Table 8. Gap of some solids
Material	$E_g$ (eV)
BiRhO3	1.3
Ge3Bi2Te6	0.24
BiCuSeO	0.8
Ba2TbBiO6	0.92
Bi2Fe4O9	2.1
Cs3Sb1.48Bi0.52Cl9	2.83
Rb3Bi2Br9	2.62
Cs3Bi1.2Sb0.8Br9	2.47
BiGdO3	2.25
Mn(BiTe2)2	0.17